Table 8. Energy gap of some solids
Material	$E_g$ (eV)
CsPbBr1.8Cl1.2	2.53
PbSnS₂	1.05
RbPb₂Nb₃O₁₀	2.6
Pb₅S₂I₆	1.8
YPd₂Pb	0
La₃Rh₄Pb₁₃	0
BaPb₃	0
RbPb₂Br₅	3.51
Pb₂TiOF(SeO₃)₂Cl	3.34
SrPbO₃	1.76